Band gap
- Dy₃GaS₆: 2.8 eV
- manganese selenogallate: 2.5 eV
- YGa₅Co: 0 eV
- copper gallium selenide (CuGaSe₂): 1.68 eV
- gallium(III) antimonide: 0.7 eV
- Ga₂O₃ (β): 4.85 eV